SrNi5As3 has a band gap of 0 eV. It is a metal.

Li2SrGeS4 is known to have a band gap of 3.75 eV.

Sr2CaMoO6 is a semiconductor whose band gap is 2.7 eV.

It takes about 0.3 eV to lift an electron across the band gap of Pr0.5Sr0.5MnO3.